Table 3. Band gap of some solids
Material	$E_g$ (eV)
SmTe	0.63
K₆CdTe₄	2.51
ZnTe	2.26
TeY	0
PbGd₂Te₄	0.46
CaTe	4.1
MnZnTe₂	2.0
Ag₂Mo₃Te₃O₁₆	2.85
Cd0.2595Hg0.7405Te	0.16
Ba₃Zn₆(TeO₆)(Si₂O₇)₂	4.4